NpRh3
Band gap: 0 eV

B4Rh4Th
Band gap: 0 eV

NbRh
Band gap: 0 eV

Rh2O3 (I)
Band gap: 1.4 eV

RhSeCl
Band gap: 1.4 eV

LuRh4B4
Band gap: 0 eV

Rh2Te
Band gap: 0 eV

Rh7B3
Band gap: 0 eV

Rh3La7
Band gap: 0 eV

CeRh3C
Band gap: 0 eV